Laboratory data

compound, source, magnetic order
"YCrO3 (Pnma, powder, orthorhombic perovskite, 100 K)", lab-measured, antiferromagnetic
"Cr2Si2Te6 (R-3, trigonal layered van der Waals)", lab-measured, ferromagnetic
"PrAlSi (I41md, tetragonal noncentrosymmetric I41md)", lab-measured, ferromagnetic
"EuNi2Ge2 (I4/mmm, of the Eu moments, at low temperature, for Eu)", lab-measured, antiferromagnetic
"Ni2MnSn (Fm-3m, L2_1 Heusler)", lab-measured, ferromagnetic
"SrV3O7 (Pnma, in a stripe pattern, by neutron diffraction, at low temperature)", lab-measured, antiferromagnetic
"Ag2FeKO8V2 (P-3, helical, with k ≈ (1/3, 1/3, 0.39), by neutron diffraction, at low temperature)", lab-measured, antiferromagnetic
"NdSe (Fm-3m, in an fcc type II pattern, at 4.2 K, by neutron diffraction)", lab-measured, antiferromagnetic
"DyMg2 (P63/mmc, at 2.4 K, by neutron diffraction, on a polycrystal)", lab-measured, ferromagnetic
"CoSO4 (Cmcm, by neutron diffraction)", lab-measured, antiferromagnetic
"FeCrAs (P-62m, powder, hexagonal Fe2P type)", lab-measured, antiferromagnetic
"TbSi2Ru2 (I4/mmm, of the Tb moments, with a 13a × 4a × c magnetic cell, by neutron diffraction, on a single crystal, at low temperature, for Tb)", lab-measured, antiferromagnetic